Some typical values of the band gap are 0 eV for AuIn, 0 eV for AuSb₂, 0.77 eV for AuIn₅Te₈, 0 eV for SrAuSi₃, 0 eV for AuSn and 0 eV for UAu₂Al.